Values from experiment

[measured] SiC (P63mc, 6-layer polytype, along c, 300 K): refractive index = 2.5852